Values from experiment

- Ge2Sb2Te5 (P-3m1, 293 K): Measured degree of Ge/Sb order in trigonal Ge2Sb2Te5 at room temperature: Sb occupancy of the outer cation site, beside the van der Waals gap (1 would be full order with Sb outside and Ge in the block centre, 0.5 random mixing, 0 the reverse order); uncertainty 0.04, with Ge refined to 0.33 on the same site: value (experimental) 0.66 site occupancy fraction